Bandgap
- TiO₂ (rutile): 3.0 eV
- Ce₄Se₃O₄: 1.69 eV
- K₃GeS₃(OH)(H₂O): 3.7 eV
- Ba₂NiWO₆: 3.2 eV
- Sn(IO₃)₄: 3.96 eV
- Ba₂InO₃F: 4.28 eV